The band gap is 1.21 eV for YMn2O5, 3.1 eV for SrY2S4, 2.7 eV for Bi0.5Y0.5VO4, 0.16 eV for YPtSb, 0.4 eV for Y2Ir2O7 and 0.72 eV for Cu3YTe3.